CuInS0.8Se1.2 is a semiconductor whose bandgap is approximately 1.09 eV.

AgIn5S8 possesses a bandgap of around 1.8 eV.